Zn0.4Mg0.6WO4 has a wider forbidden gap (4.76 eV) than Li₄WO₅ (4.0 eV). C₂ReW is metallic, so its forbidden gap is 0 eV. Eg(Sr₂CaWO₆) = 3.6 eV.